ErMn6Sn6 has a bandgap of 0 eV. It is a metal.

The bandgap is 2.03 eV in Li2MnSnSe4, against 2.0 eV in MnZnTe2.

Consider La2Mn2Se2O3, which has a bandgap of 1.38 eV.